Laboratory data

[measured] TaSi2 (P6422): Lattice constant a of right-handed P6222 TaSi2, the mirror image of P6422 (absolute value, not a difference); two left-handed P6422 crystals in the same study gave 4.7750 and 4.7812 A, so the change of hand shifts a by less than the scatter between crystals: value = 4.777 A
[measured] AlF3 (R-3c, powder, 295 K): Hexagonal lattice constant a of R-3c AlF3 compressed to 49.3 GPa, down from 4.9295 Å at ambient pressure: value = 4.191 A
[measured] Ni (Fm-3m, polycrystal): Distance from substitutional Mo to its third shell of Ni neighbours in fcc Ni with 5 at.% Mo (fitting uncertainty 0.01 A; less accurate than the first shell): value = 4.37 A
[measured] V3S4 (C2/m, powder, 1.9 K): Layer-stacking lattice constant (c of the crystallographic I2/m cell) at 1.9 K of V3S4 with one third of the V replaced by Fe, FeV2S4; the absolute length, not a change: value = 11.24 A
[measured] In3S4 (Fd-3m, powder): Mean octahedral (Fe,In)-S bond length in the spinel FeIn2S4 (one In in three replaced by Fe, on the octahedral sites only); 2.5% shorter than the 2.63 Å of Fe-free In2.67S4: value = 2.564 A
[measured] FeSe (P4/nmm, powder, 773 K): Lattice constant a at 773 K of the NiAs-type P63/mmc phase (Fe0.96Se) that forms on heating tetragonal FeSe: value = 3.7565 A
[measured] Cu3Sn (Pmmn): Cubic lattice constant of the high-temperature Fm-3m (D03, BiF3-type) γ phase of Cu3Sn, 16 atoms per cell, measured hot in its stability range and not at room temperature: value = 6.1176 A
[measured] CaMoO4 (I41/a): Lattice constant c of scheelite CaMoO4 under a hydrostatic pressure of 3.65 GPa, down from 11.425 A at ambient pressure: value = 11.226 A